$E_g$(Sr2Ni0.8Zn0.2TeO6) = 3.76 eV.

For Li2ZnGeSe4, the band gap is around 2.5 eV.

$E_g$(zinc nitride fluoride (Zn2NF)) = 2.8 eV.

Consider zinc diiodide, which has a band gap of 4.75 eV.